Band gap
- GdBrH₂: 2.66 eV
- YH₃: 2.45 eV
- Ca₅Sb₂(NH)₂: 1.88 eV
- C₁₄H₈S₂: 3.25 eV